CaAl2S4
Band gap: 4.63 eV

La5Cu6.33O4S7
Band gap: 2.0 eV